Laboratory data

[measured] MnNiSb (F-43m, film): Out-of-plane lattice constant of a Mn-rich NiMnSb film strained to InP(001), with excess Mn attributed to Mn-on-Ni antisites (roughly 20% of Ni replaced, inferred), expanded from 5.968 A in a near-stoichiometric film on the same substrate: value = 6.092 A
[measured] CdTe (F-43m, powder): Distance from Se substituting for Te in CdTe (4% of Te sites) to its second-neighbour Te shell; shorter than the host Te-Te distance of 4.583 Å, an inward relaxation: value = 4.53 A
[measured] TiAl (P4/mmm): Lattice constant c of gamma-TiAl when 5 at.% Zr replaces Ti in a Ti-44Al-0.2B alloy; it rises from 4.0603 A without Zr: value = 4.0743 A
[measured] FeSe (P63/mmc, powder): Lattice constant a of FeSe in the tetragonal PbO-type (P4/nmm) structure instead of the hexagonal NiAs-type (P63/mmc) one, at ambient pressure; the value itself, not a difference: value = 3.7728 A
[measured] BaTiO3 (P4mm, film): In-plane lattice constant of a (001) superlattice of 4 unit cells of BaTiO3 and 4 of SrTiO3, clamped to its SrTiO3 substrate (3.905 A); uncertainty 0.05 A: value = 3.9 A
[measured] NiO (R-3m, powder): Cubic rock-salt lattice constant of NiO with 5% of the Ni replaced by Fe, down from 4.1852 A undoped: value = 4.1818 A
[measured] La2O3 (Ia-3, powder): Lattice constant a of La2O3 in the hexagonal A-type phase (P-3m1, one formula unit per cell), the stable alternative to the cubic Ia-3 phase, at room temperature: value = 3.93 A
[measured] FeSi (Pm-3m, film, 16.5 nm, (001) face): Out-of-plane (001) lattice spacing of a 165 A CsCl-type FeSi layer under in-plane tension between epitaxial Fe layers; it falls as the layer is thinned to 50 A, and is 2.77 A in fully relaxed films: value = 2.763 A
[measured] Zn2V2O7 (C2/m, powder, 295 K): Lattice constant b (unique axis) of the C2/m (beta) phase under a hydrostatic pressure of 1.08 GPa at room temperature (absolute value): value = 8.458 A
[measured] YGa2 (P6/mmm, powder): Lattice constant c at a pressure of 8 GPa, just after the isostructural collapse to the low-c/a AlB2-type phase (4.094 A at zero pressure, 3.92 A at 6.32 GPa before the collapse): value = 3.573 A
[measured] CdI2 (R3m, 4-layer polytype): Lattice constant c of CdI2 in the P63mc (4H) stacking, spanning two I-Cd-I layers; the value for that phase itself, not a difference from R3m: value = 13.73 A
[measured] MoP (P-6m2, powder): Lattice constant a under a quasi-hydrostatic pressure of 60.6 GPa at room temperature, still in the WC-type structure (down from 3.2259 A at ambient pressure): value = 3.0012 A
[measured] P (R-3m, 295 K): Hexagonal in-plane lattice constant a of A7 phosphorus under 3.0 GPa of pressure at room temperature, measured on decompression (against 3.374 A at 10.0 GPa): value = 3.434 A
[measured] CeO2 (Fm-3m, polycrystal): Ce-O nearest-neighbour bond length in undoped CeO2, the reference for a La-doped series: value = 2.353 A
[measured] KBe2BO3F2 (R32, powder, 295 K): Lattice constant c (hexagonal axes) at 9.7 GPa hydrostatic pressure, down from 18.60 A at ambient pressure: value = 15.43 A
[measured] Cr (Im-3m, powder, 295 K): Cubic lattice constant of Cr at room temperature under a quasi-hydrostatic pressure of 131.39 GPa, the highest reached, where it is still bcc (down from 2.886 A at zero pressure): value = 2.59 A
[measured] Zr (P63/mmc, polycrystal, 298 K): Lattice constant c of hcp Zr compressed to 3.10 GPa at 298 K, down from 5.146 A at zero pressure: value = 5.104 A
[measured] Mn3Sn (P63/mmc, film): Out-of-plane lattice constant c of a (0001) Mn3Sn film stretched unequally in the basal plane (kagome Mn-Mn distances 2.845, 2.856 and 2.860 A against 2.838 A in bulk, about +0.55% on average, positive is tensile); c is almost unchanged from the bulk 4.536 A: value = 4.538 A
[measured] MnTe (P63/mmc, powder, 250 K): Lattice constant a of antiferromagnetic MnTe at 250 K under 0.3 GPa hydrostatic pressure: 4.132 A, down from 4.139 A at ambient pressure and 250 K: value = 4.132 A
[measured] InN (P63mc, film): Distance from a Ga atom to its second-neighbour In atoms (uncertainty 0.03 A) in wurtzite InN with 22.2% of the In replaced by Ga; shorter than the In-In distance of 3.52 A measured in pure InN: value = 3.42 A
[measured] CaO (Fm-3m, powder, 295 K): Cd-O nearest-neighbour bond length around Cd in rocksalt CaO with 20% of the Ca replaced by Cd, at room temperature (shorter than half the lattice constant): value = 2.38 A
[measured] Y (Im-3m, powder, 300 K): Lattice constant b (the middle axis) of the Fddd phase of yttrium (oF16, 16 atoms per cell), measured under 138 GPa at 300 K: value = 4.656 A
[measured] AlNi (Pm-3m, polycrystal, 295 K): Ti–Ni nearest-neighbour distance (±0.01 Å, about 8 neighbours) around Ti in B2 NiAl with 8.91 at.% Ti (Al47.46Ni43.63Ti8.91). Ti was found on the Al sublattice, not the Ni one, even in this Ni-poor alloy; the Ni–Al distance in undoped NiAl is 2.44 Å in the same study: value = 2.52 A
[measured] Ti (P63/mmc, film): Cubic lattice constant of the Ti layers in a Nb-rich Ti/Nb multilayer whose layers are thin enough for Ti to turn from hcp to bcc, (011)-textured and coherent with bcc Nb (3.30 A); atom probe finds about 20 at.% Nb mixed into such bcc Ti layers: value = 3.3 A